KSbP₂S₆ is a semiconductor whose gap is around 2.9 eV. The valence and conduction bands of Ba₂DySbO₆ are separated by 4.52 eV.